TlTaS3 possesses a band gap of about 0.78 eV.

In0.75Tl0.25 has no band gap: it is a metal.